Some typical values of the energy gap are 4.39 eV for CuAlBrCl3 and 9.4 eV for lithium chloride.